Experimental results

composition	value (experimental) [Al fraction]
AlAs (F-43m, film, 0 K): Al fraction x (+/- 0.016) of Al(x)Ga(1-x)As at which the direct Gamma and indirect X gaps cross in the 0 K limit, both being 2076 meV there. The gap turns from indirect to direct once Ga replaces more than about 61.5% of the Al in AlAs	0.385